LiIO3 (P63, along c, 298 K) was studied experimentally, and its linear thermal expansion coefficient equals 48 10⁻⁶/K.
Sc (P63/mmc, in the basal plane, 295 K) was studied experimentally, and its linear thermal expansion coefficient equals 7.6 10⁻⁶/K.
ZnWO4 (P2/c, powder, along a, 300 K) was studied experimentally, and its linear thermal expansion coefficient equals 8 10⁻⁶/K.
Co0.8Zn0.2O (Fm-3m, 298 K) was studied experimentally, and its linear thermal expansion coefficient equals 12 10⁻⁶/K.
Ca3TaGa3Si2O14 (P321, powder, along c, 298 to 1073 K) was studied experimentally, and its linear thermal expansion coefficient equals 6.6 10⁻⁶/K.
LaCr0.95Mg0.05O3 (Pnma, 298 to 533 K) was studied experimentally, and its linear thermal expansion coefficient equals 8.3 10⁻⁶/K.
As measured, Zr2Co0.063Ni0.937 (I4/mcm, in the basal plane, 303 to 573 K) is found to have a linear thermal expansion coefficient of 10 10⁻⁶/K.
As measured, Al1.002Fe0.003HO2 (Pnma, along c, 298 to 713 K) is found to have a linear thermal expansion coefficient of 11 10⁻⁶/K.
As measured, Cu (Fm-3m, 293 K) is found to have a linear thermal expansion coefficient of 17 10⁻⁶/K.
As measured, Zr2Co0.365Ni0.635 (I4/mcm, along c, 303 to 573 K) is found to have a linear thermal expansion coefficient of 2 10⁻⁶/K.
As measured, CrSi2 (P6422, powder, along c, 295 to 800 K) is found to have a linear thermal expansion coefficient of 7.5 10⁻⁶/K.
SrAl2(SiO4)2 (C2/c, 293 to 943 K) was studied experimentally, and its linear thermal expansion coefficient equals 5.6 10⁻⁶/K.